Band gap
- NaSnAsS₄: 2.17 eV
- VAs: 0 eV
- EuAuAs: 0 eV
- NdZnAsO: 1.9 eV